| Crystal | $E_g$ (eV) |
|---|---|
| Pt3Te4 | 0 |
| PbBi0.4Sb1.6Te4 | 0.16 |
| MnTe | 1.3 |
| CuSeTe | 0 |
| Ba5In4Te4S7 | 2.13 |
| ZnSe0.5Te0.5 | 2.3 |